The bandgap in Er₃GaS₆ amounts to around 3.08 eV.

For URuGa, the bandgap is zero.

Zn0.25Mn0.75Ga2Se4 is known to have a bandgap of around 2.52 eV.

For LuGa₃, the bandgap is zero.